{"formula": "TlTaS3 (Pnma, at an unstated temperature)", "source": "experimental", "optical gap [eV]": 0.8}
{"formula": "Na2In2GeSe6 (Cc, at an unstated temperature)", "source": "experimental", "optical gap [eV]": 2.5}